Measurements on RuO2 (P42/mnm, rutile, 295 K) yield a unit cell of a = 4.492 Å, c = 3.106 Å.
By experiment, one obtains for Fe3Pt (Fm-3m) a unit cell of a = 3.73 Å.
Measurements on CaCo1.085Ni0.785As2 (I4/mmm) yield a unit cell of a = 4.022 Å, c = 10.094 Å.
Measurements on Ba2GeAs2 (P21/c) yield a unit cell of a = 8.757 Å.
By experiment, one obtains for Ca4.5Bi0.5Ir3O12 (P-62m) a unit cell of a = 9.448 Å, c = 3.206 Å.
By experiment, one obtains for Ga5Ir3 (P-4n2) a unit cell of a = 5.823 Å, c = 14.2 Å, 15.05 Å³ per atom.
Measurements on Cu0.992Ga1.010Fe0.001Te1.998 (I-42d, 97.6% dense) yield a unit cell of a = 6.021 Å, c = 11.936 Å.
Measurements on TiB2 (P6/mmm, powder, 300 K) yield a unit cell of a = 3.029 Å, c = 3.229 Å.
By experiment, one obtains for H6C2I2N (P-1, 295 K) a unit cell of 14.74 Å³ per atom.
By experiment, one obtains for CoPd (Fm-3m) a unit cell of a = 3.75 Å.
Measurements on Zn0.98Cd0.02S (F-43m, 298 K) yield a unit cell of a = 5.417 Å.
Measurements on AlB6H6C2Cl6 (P21/c, 100 K) yield a unit cell of 15.47 Å³ per atom.
By experiment, one obtains for TlGaSe2 (I4/mcm) a unit cell of a = 8.053 Å, c = 6.417 Å.
Measurements on C12H10S (P21, 300 K) yield a unit cell of 10.37 Å³ per atom.
By experiment, one obtains for TlCdZrF7 (Cmcm) a unit cell of a = 6.784 Å.
By experiment, one obtains for NaFeP2O7 (P21/c, 300 K) a unit cell of 11.52 Å³ per atom.
By experiment, one obtains for Nd(OH)2Cl (P21/m) a unit cell of a = 6.213 Å, b = 3.876 Å, c = 6.821 Å.
By experiment, one obtains for MnH18C4N8Cl4O4 (P21/c, 293 K) a unit cell of 10.54 Å³ per atom.
Measurements on CuHgSI (Pna21) yield a unit cell of a = 7.183 Å, b = 8.343 Å, c = 6.989 Å.
Measurements on CsClO4 (F-43m) yield a unit cell of a = 7.96 Å, 21.01 Å³ per atom.
By experiment, one obtains for KAgCO3 (Ibca, 293 K) a unit cell of a = 5.775 Å, b = 5.944 Å, c = 20.389 Å, 14.58 Å³ per atom.
Measurements on LuZnCuAs2 (P-3m1) yield a unit cell of a = 4.071 Å.
Measurements on LiH5C3O2 (P21/c, 160 K) yield a unit cell of 9.36 Å³ per atom.
Measurements on SmBi (Fm-3m) yield a unit cell of a = 6.36 Å.